[experimental] Nd2CuO4 (I4/mmm, at a low temperature, by neutron scattering, for Cu): ordered moment = 0.46 μB
[experimental] Cu2Te2Cl1.5Br0.5O5 (P-4, for Cu, 2 K): ordered moment = 0.65 μB
[experimental] NiF2 (P42/mnm, at a low temperature, for Ni): ordered moment = 1.99 μB
[experimental] Li2CoCl4 (Cmmm, powder, low temperature orthorhombic, for Co, 3.5 K): ordered moment = 2.19 μB
[experimental] Fe3Al (Fm-3m, the larger of two Fe sites' moments, for Fe): ordered moment = 2.18 μB
[experimental] PrMn2Si2 (I4/mmm, powder, for Mn, 1.8 K): ordered moment = 2.48 μB
[experimental] NaFeAs (P4/nmm, powder, for Fe): ordered moment = 0.28 μB
[experimental] Sr2CaIrO6 (P21/c, by neutron diffraction, for Ir): ordered moment = 1.33 μB
[experimental] NdAlCo4 (P6/mmm, for Co, 2 K): ordered moment = 1.1 μB
[experimental] CrGa2Sb2 (Iba2, ceramic, orthorhombic Iba2, for Cr): ordered moment = 1.5 μB
[experimental] EuMn7O12 (C2/m, powder, monoclinic quadruple perovskite I2/m, for Mn, 1.5 K): ordered moment = 3.11 μB
[experimental] In0.8Fe0.2Sb (F-43m, zinc blende, for Fe, 10 K): ordered moment = 3.6 μB